Zn3Ga2Te6 exhibits a band gap of approximately 1.53 eV.

CuTlTe2 is a semiconductor with a band gap of 0.9 eV.

The valence and conduction bands of bismuth tellurobromide (BiTeBr) are separated by 0.62 eV.

Pd5Te is a metal, with no band gap.